Values from experiment

formula	shear modulus (experimental) [GPa]
Ti3SiC2 (P63/mmc)	138
MnFeNi (Fm-3m, 293 K)	76.1
Eu2ZnSb2 (P63/mmc, polycrystal)	28
Al0.995Fe0.005HO2 (Pnma)	117.2
Ce (Fm-3m, at room temperature, by ultrasonic pulse overlap, on a polycrystal)	11.2
MgSiO3 (R-3)	132
Zr (P63/mmc)	36.3
Tm (P63/mmc)	30.5
Sn (I41/amd)	18
SnO2 (P42/mnm, polycrystal)	98
HfC0.967 (Fm-3m, 296 K)	195.3